GeRh
Band-gap energy: 0 eV

Sr(ZnGe)₂
Band-gap energy: 0 eV

GeV₄S₈ (F-43m)
Band-gap energy: 0.3 eV

GeNb₂
Band-gap energy: 0 eV

La₂Rh₃Ge₅
Band-gap energy: 0 eV

Pb0.94Ge0.06Se
Band-gap energy: 0.28 eV

SrHgGeSe₄
Band-gap energy: 2.42 eV

EuCdGeSe₄
Band-gap energy: 2.25 eV

Hf₃Ge₂
Band-gap energy: 0 eV

Sr₁₈Ge₉O₅S₃₁
Band-gap energy: 3.61 eV